Measured properties

As measured, Hf0.2Ta0.8C0.925 (Fm-3m) is found to have a unit cell of a = 4.48 Å.
As measured, BaTiS3 (P63cm, 255 K) is found to have a unit cell of a = 11.68 Å, c = 5.8 Å.
As measured, Mg0.74Zn0.26WO4 (P2/c, 293 K) is found to have a unit cell of a = 4.69 Å, b = 5.69 Å, c = 4.92 Å.
As measured, MoTe2 (Pmn21, powder, Td orthorhombic, 3 K) is found to have a unit cell of c = 13.84 Å.
GdB6 (Pm-3m, powder) was studied experimentally, and its unit cell equals a = 4.11 Å.
As measured, Fe2CuS3 (Pnma) is found to have a unit cell of a = 6.23 Å, b = 11.1 Å, c = 6.46 Å, 18.6 Å³ per atom.
As measured, SrCo2As2 (I4/mmm, powder, 295 K) is found to have a unit cell of a = 3.95 Å, c = 11.8 Å.
As measured, LiBGeO4 (I-4) is found to have a unit cell of a = 4.5 Å, c = 6.9 Å.
As measured, Al2Cu (I4/mcm) is found to have a unit cell of a = 6.07 Å, c = 4.88 Å, 15.0 Å³ per atom.
As measured, KZn2BCl2O3 (R32, 293 K) is found to have a unit cell of a = 4.96 Å, c = 26.39 Å.
Zn0.4Fe0.6Cu2GeSe4 (I-42m) was studied experimentally, and its unit cell equals a = 5.59 Å, c = 11.11 Å.
HoNbO4 (C2/c, powder, fergusonite, monoclinic, I2/a setting, 300 K) was studied experimentally, and its unit cell equals a = 5.08 Å, c = 5.31 Å.
As measured, Nb3Rh0.9Au0.1 (Pm-3n) is found to have a unit cell of a = 5.14 Å.
NdOF (R-3m, powder) was studied experimentally, and its unit cell equals a = 3.95 Å, c = 19.71 Å.
As measured, NaSe (P63/mmc) is found to have a unit cell of a = 4.68 Å, c = 10.53 Å.
Ca(BH4)2 (P42/m, powder) was studied experimentally, and its unit cell equals a = 6.88 Å, c = 4.32 Å.